V2AlC
Gap: 0 eV

Cu3O4V
Gap: 1.17 eV

PbTa2V2O11
Gap: 2.24 eV

VB2
Gap: 0 eV

VRe3
Gap: 0 eV

V5O9
Gap: 0.2 eV

TbV2BiO8
Gap: 2.62 eV

Sr2V2O7
Gap: 2.97 eV

V2PO5
Gap: 0.48 eV

TmV2BiO8
Gap: 2.61 eV